Measured properties

[measured] TmPO4 (I41/amd, from 293 to 1,273 K, on a polycrystal): linear thermal expansion coefficient = 6 10⁻⁶/K
[measured] Ti2AlC0.5N0.5 (P63/mmc, along c, 298 to 1073 K): linear thermal expansion coefficient = 8.8 10⁻⁶/K